| Compound | Eg (eV) |
|---|---|
| PuS | 0.24 |
| Cu2BaSnS4 | 1.95 |
| NbS2Cl2 | 1.89 |
| Ag2ZnSiS4 | 3.28 |
| CuSnCrS4 | 0.9 |
| Ag2S (monoclinic) | 1.0 |
| SrCuSF | 3.1 |
| GaNb4S8 | 0.13 |
| La5Cu6O4S7 | 2.0 |
| Mo6S8Tb | 0 |